{"formula": "Sr3Fe2O5 (Immm, powder, for Fe, 1.4 K)", "source": "measured", "ordered moment [μB]": 2.76}
{"formula": "USb (Fm-3m, for U)", "source": "measured", "ordered moment [μB]": 2.8}